formula & method & value [Å^3] \\
\hline
FeSi (P213, powder, 40 K): Cubic unit-cell volume (4 formula units) at 40 K with 20% of the Fe replaced by Ni; slightly smaller than the 89.6106 Å^3 of undoped FeSi in the same study & experiment & 89.572 \\